Measured properties

| formula | unit cell, experimental |
|---|---|
| C7H5Cl5OTi (P-1, 123 K) | 15.6 Å³ per atom |
| TaSe2 (P63mc) | a = 3.44 Å, c = 25.53 Å, 21.8 Å³ per atom |
| Al2CoO4 (Fd-3m, powder) | a = 8.1 Å |
| K3InAs2 (Ibam) | a = 7.82 Å, b = 14.76 Å, c = 6.94 Å |
| C8H10O5 (P21/c, 120 K) | a = 18 Å, b = 14.38 Å, c = 6.73 Å |
| GeSb4Te4 (P-3m1, 293 K) | a = 4.25 Å, c = 17.48 Å |
| GeSe2 (I-42d, powder) | a = 5.73 Å, c = 9.69 Å |
| LiH6C6NO4 (P21/c, 130 K) | 9.6 Å³ per atom |
| NaAlSi2O6 (C2/c, 157 K) | 10.0 Å³ per atom |
| C5H9O8Zn (P-1, 291 K) | 8.7 Å³ per atom |
| Ca2H2S2O9 (C2) | 11.7 Å³ per atom |
| LaSCl (Pbcm) | a = 6.8 Å, b = 7.05 Å, c = 42.04 Å, 28.0 Å³ per atom |
| SrLaFeRuO6 (Pnma, 300 K) | a = 5.55 Å |
| PrH3C3O6 (R3m, 296 K) | a = 10.63 Å, c = 4.08 Å, 10.2 Å³ per atom |
| K3InCl6 (P21/c, 295 K) | 27.6 Å³ per atom |
| GdBPd3 (Pm-3m) | a = 4.15 Å, 14.3 Å³ per atom |
| GdY(FeO3)2 (Pnma) | a = 5.62 Å, b = 7.66 Å, c = 5.32 Å |
| CsUTiTe5 (Pmma, 113 K) | a = 6.13 Å, b = 8.24 Å, c = 10.36 Å |
| SbAsO3 (P21/c) | 16.3 Å³ per atom |
| Cu2Zn0.97Mn0.03SnS4 (I-4) | a = 5.43 Å, c = 10.89 Å |
| Cu2ZnSnSe4 (I-4, powder) | a = 5.69 Å |
| Rb2MnCl2Br2 (I4/mmm, powder) | a = 5.07 Å, c = 16.92 Å |
| PrNb5O14 (Pmmn) | a = 7.76 Å, b = 20.09 Å, c = 6.24 Å, 12.2 Å³ per atom |
| VH20S2N2O14 (P21/c) | 8.6 Å³ per atom |
| BeH2O2 (P212121, 50 K) | a = 4.53 Å, b = 4.63 Å, c = 7.02 Å, 7.4 Å³ per atom |
| Mn2ScNbO6 (R3, powder) | a = 5.33 Å, c = 14.18 Å |
| Sc3Si3Ni2 (Cmcm) | a = 3.98 Å, b = 9.69 Å, c = 13.11 Å, 15.8 Å³ per atom |
| VP2 (C2/m) | a = 8.46 Å, b = 3.1 Å, c = 7.17 Å |
| Zn2SiO4 (R-3) | a = 13.97 Å, c = 9.33 Å, 12.5 Å³ per atom |
| CoV2O6 (C2/m, powder) | a = 9.25 Å, b = 3.5 Å, c = 6.62 Å |
| TaON (P21/c, powder, baddeleyite (monoclinic), 300 K) | a = 4.97 Å, b = 5.04 Å, c = 5.18 Å |
| K2NbCuSe4 (Fddd) | a = 5.75 Å, b = 13.44 Å, c = 23.91 Å |